InBO3 ($E_g$ = 5.3 eV) is an insulator.

The valence and conduction bands of Ga0.6In0.4As are separated by 0.9 eV.

The band gap in Ga0.6In0.4Sb amounts to about 0.4 eV.

InTe is a narrow-gap material with a band gap of 0.22 eV.

The accepted value for the band gap of KInSn2S6 is 2.17 eV.

Another example is InSe, with a band gap of approximately 1.25 eV.

InN is characterized by a band gap of about 0.7 eV.

CeCoIn5 is metallic, so its band gap is 0 eV.

LiInO2 has a wider band gap (4.0 eV) than InCuSnS4 (1.52 eV).